[experimental] Sr3Fe3Si2SbO14 (P321, powder, 1.8 K): Component τ of the magnetic propagation vector (0, 0, τ) of Sr3SbFe3Si2O14 at 1.8 K: the Fe moments, at 120° to one another in the ab plane, turn about c by 2πτ from one Fe layer to the next (τ = 0 would be 120° order with no helix): value = 0.1769 reciprocal lattice units